For Ba3In2O6, E_g = 2.8 eV. Consider HgGaInS4, which has a band gap of 2.41 eV. Ga1.8In0.2O3 is known to have a band gap of around 4.36 eV. For La3In, the band gap is zero. For Gd2InSbO7, the band gap is 2.9 eV. AgInTe2 (E_g = 0.96 eV) is a semiconductor.